Hf2Rh has no energy gap: it is a metal.

SmHfO2N ($E_g$ = 2.85 eV) is a semiconductor.

Hafnium triselenide (HfSe3) is a semiconductor with an energy gap of 1.02 eV.

HfMo2 has an energy gap of 0 eV. It is a metal.

The energy gap of HfS0.51Se1.49 is 1.35 eV.

What is the energy gap of HfRh3? It has none, as it is a metal.

Hf3Ge is a metallic conductor, and has no energy gap.

The energy gap of HfNi2Al is 0 eV, as it is metallic.

Take the energy gap of HfS1.36Se0.64 to be 1.66 eV.

The accepted value for the energy gap of NaHfCuS3 is 1.5 eV.